The accepted value for the band gap of Cu3AsS4 is around 1.24 eV.

Cu2ZnSiSe4 has a wider band gap (2.2 eV) than CuBiSCl2 (1.44 eV).

Another example is CuPS3, with a band gap of 2.2 eV.

Cu3LuS3 exhibits a band gap of around 1.5 eV.

The band gap of Cu3Au is 0 eV, as it is metallic.

Cu0.75Ni0.25 is a metallic conductor, and has no band gap.

BaScCuS3 exhibits a band gap of 2.06 eV.

CuSe2 is metallic, so its band gap is 0 eV.

Consider BaCuSF, which has a band gap of around 3.2 eV.